Gap
- CsIO2F2: 4.5 eV
- BaAlBO3F2: 7.52 eV
- LaSF: 2.8 eV
- LaF3: 9.7 eV
- AgF2: 2.2 eV
- CsF: 9.9 eV